The conduction band of SrCdSnSe4 lies approximately 1.54 eV above its valence band. The valence and conduction bands of CeCd3P3 are separated by about 0.75 eV.